LaBi₂ClO₄ has a band gap of 2.79 eV. For cesium hexachlorohafnate, the band gap is 5.6 eV. The valence and conduction bands of RbPb₂Cl₅ are separated by about 4.83 eV. La₃Se₄Cl is known to have a band gap of 1.75 eV. Li₆PS₅Cl is known to have a band gap of around 3.88 eV. Consider RhTeCl, which has a band gap of approximately 0.7 eV.